Some typical values of the bandgap are 0.93 eV for Cu0.2Ag0.8InTe2, 2.6 eV for trimanganese tellurate, 2.9 eV for VAl(TeO4)2, 3.3 eV for dirubidium telluride (Rb2Te), 0.07 eV for zirconium pentatelluride (ZrTe5), 0 eV for chromium monotelluride, 0 eV for Te2Pd, 1.0 eV for molybdenum(IV) telluride (MoTe2), 2.5 eV for dialuminum tritelluride and 0.9 eV for Tl2Hg3Te4.